ZrNiSn is characterized by a band gap of 0.46 eV. What is the band gap of NiTa2? It has none, as it is a metal. CeAl3Ni2 is metallic, so its band gap is 0 eV. Ni3Se4 is a metal (Eg = 0 eV). Ni3Al is a metallic conductor, and has no band gap. Eg(Ni(HO)2) = 3.5 eV.